The energy gap is 2.18 eV for Li2BaSnSe4, 3.5 eV for ZnAl2Se4, 1.82 eV for CuGa3Se5 and 0.9 eV for KZrCuSe3.